{"formula": "GaP (F-43m): Approximate height above the valence-band maximum of the acceptor (0/-) level of muonium, the light analogue of interstitial H, at the tetrahedral site in GaP (hole ionisation energy)", "source": "measured", "value [eV]": 0.82}
{"formula": "LaH2 (Fm-3m): Activation enthalpy for long-range hydrogen self-diffusion with 0.92 extra (interstitial) H per La, LaH2.92, lowered from 0.55 eV in LaH2.00 (a transport barrier far from the dilute limit, not a formation energy)", "source": "measured", "value [eV]": 0.17}